Experimental results

## Sn (I41/amd, 273 K): Electrical resistivity at 0 °C of tin after the change from β-tin (white) to the diamond structure (gray α-Sn); it is higher than the 12.6 µΩ cm given for β-tin at 20 °C
Measured results
value: 300 uOhm cm